Table 3. Gap of some solids
Material	$E_g$ (eV)
Li2HfTeO6	3.98
LiVCuO4	2.15